Values from experiment

- Rh (Fm-3m, with the zero-point energy taken out): cohesive energy (experimental) 5.8 eV per atom
- LiH (Fm-3m, with the zero-point energy taken out): cohesive energy (experimental) 2.5 eV per atom